Experiment gives U3O8 (P-31m) a unit cell of a = 6.82 Å, c = 4.14 Å, 15.1 Å³ per atom.

Experiment gives Ti2.13Ni2Sn0.87 (P42/mnm, 295 K) a unit cell of a = 6.81 Å, c = 6.4 Å.

Experiment gives ZnH8C4Br2O2 (P21/c, 150 K) a unit cell of 12.2 Å³ per atom.

Experiments find that La2MgIrO6 (P21/c, powder, 4 K) has a unit cell of a = 5.59 Å, b = 5.63 Å.

Experiment gives LiB3O5 (Pna21, 298 K) a unit cell of a = 8.51 Å, b = 7.41 Å, c = 5.17 Å, 9.1 Å³ per atom.

Experiments find that SnBi4Te7 (P-3m1, powder, 300 K) has a unit cell of a = 4.4 Å, c = 23.99 Å.

Experiment gives Pd0.5Ni0.5 (Fm-3m) a unit cell of a = 3.76 Å.

Experiment gives BaH2I2O7 (C2/c, 295 K) a unit cell of c = 9.05 Å.

Experiment gives SrSmCuS3 (Pnma, powder) a unit cell of a = 10.43 Å, b = 3.99 Å, c = 12.93 Å.

Experiment gives MnAg4Sb2S6 (P21/c) a unit cell of 21.4 Å³ per atom.

Experiment gives NiH12C6N4Cl2O2 (Pbca, 293 K) a unit cell of a = 7.93 Å, b = 15.56 Å, c = 9.12 Å, 10.4 Å³ per atom.

Experiments find that LaGaGe (I41md, powder, LaPtSi-type tetragonal, 300 K) has a unit cell of a = 4.35 Å, c = 14.58 Å.

Experiments find that Ba2Eu3Mn2Cu2O12 (I4/mmm) has a unit cell of a = 3.88 Å, c = 35.27 Å, 12.7 Å³ per atom.

Experiment gives FeMn1.2Co0.7O4 (Fd-3m) a unit cell of a = 8.45 Å.

Experiment gives Ti0.928Al1.048W0.024 (P4/mmm, 295 K) a unit cell of c = 4.08 Å.

Experiment gives TaN (P-62m) a unit cell of a = 5.2 Å, c = 2.91 Å, 11.3 Å³ per atom.

Experiments find that CsNaTiO3 (Cmcm, powder) has a unit cell of a = 6.01 Å.

Experiment gives CaB2H4O6 (P21/c) a unit cell of 8.0 Å³ per atom.

Experiment gives CdIn2O4 (Fd-3m) a unit cell of a = 9.17 Å, 13.8 Å³ per atom.

Experiments find that Cd(GaS2)2 (I-4) has a unit cell of a = 5.55 Å, c = 10.19 Å.

Experiment gives TbCrO4 (I41/amd) a unit cell of a = 7.17 Å, c = 6.29 Å, 13.5 Å³ per atom.

Experiments find that C5H6 (R-3, 90 K) has a unit cell of a = 15.98 Å, c = 5.58 Å, 9.3 Å³ per atom.

Experiments find that CuGa0.35In0.65Te2 (I-42d) has a unit cell of c = 12.21 Å.

Experiments find that Mo2P2O11 (Pnma) has a unit cell of a = 12.58 Å, b = 6.34 Å, c = 10.38 Å, 13.8 Å³ per atom.